compound & method & value [1e-4 A per at.% Ru] \\
\hline
Pt (Fm-3m, film, 50 nm): Linear decrease of the (111) plane spacing of fcc Pt-Ru for each at.% of Pt replaced by Ru, in sputtered films (a positive value means the lattice contracts) & experiment & 9 \\